C6H8ON2S (P21/c, 150 K) was studied experimentally, and its unit cell equals 10.33 Å³ per atom. H2C2N (Pna21, 222 K) was studied experimentally, and its unit cell equals a = 11.665 Å, b = 9.483 Å, c = 3.774 Å, 10.44 Å³ per atom. As measured, NaCu4As3O12 (C2/c) is found to have a unit cell of 12.02 Å³ per atom. As measured, Sr2CN2Cl2 (C2/m) is found to have a unit cell of 20.98 Å³ per atom. As measured, C8H6BrN3O2 (P-1, 298 K) is found to have a unit cell of a = 4.83 Å, b = 9.645 Å, c = 9.809 Å. Ba0.85Ca0.15Ti0.9Zr0.1O3 (Amm2, orthorhombic perovskite) was studied experimentally, and its unit cell equals b = 5.682 Å, c = 5.687 Å. H5C3NO (Pca21, 298 K) was studied experimentally, and its unit cell equals a = 12.009 Å, b = 7.902 Å, c = 7.474 Å, 8.87 Å³ per atom. As measured, CsNa3P4H8O16 (Imm2) is found to have a unit cell of a = 7.804 Å, b = 14.5 Å, c = 7.006 Å, 12.39 Å³ per atom.